Na2SrSnS4 is a wide-gap material. Its gap is 3.12 eV.

Vanadium tetrasulfide (VS4) is known to have a gap of 1.0 eV.

PbS0.5Se0.5 is a narrow-gap material whose gap is approximately 0.33 eV.

Consider calcium lanthanum sulphide (CaLa2S4), which has a gap of 2.7 eV.